BaNi₂As₂
Energy gap: 0 eV

KCo₂As₂
Energy gap: 0 eV